The energy gap is 3.8 eV in praseodymium(III) oxide, against 3.5 eV in copper scandium oxide (CuScO2). Sb2PbO6 possesses an energy gap of 3.54 eV. Consider manganese orthotellurate (Mn3TeO6), which has an energy gap of approximately 2.6 eV.